Take the bandgap of Ca₃Mn₂O₇ to be 1.29 eV.

Ba₂ScTaO₆ is known to have a bandgap of about 4.66 eV.

The accepted value for the bandgap of V₂Zn₃O₈ is approximately 2.96 eV.

What is the bandgap of CuYO₂? It is around 3.5 eV.

The bandgap in LiNb0.94Ta0.06O3 amounts to 3.87 eV.

How wide is the bandgap in CaO? It's around 7.0 eV.

ZnO is a wide-gap material. Its bandgap is 3.35 eV.

The conduction band of LuFeO₃ lies 2.06 eV above its valence band.

LaFePO has a bandgap of 0 eV. It is a metal.

It takes around 5.25 eV to lift an electron across the bandgap of Ba₃Si₆O₁₂N₂.